What is the bandgap of BaCu₂S₂? It is 2.3 eV.

CuZn has no bandgap: it is a metal.

Eg(Cu2CdGeS1.6Se2.4) = 1.61 eV.

The conduction band of Cu₃PS₃Se lies around 2.06 eV above its valence band.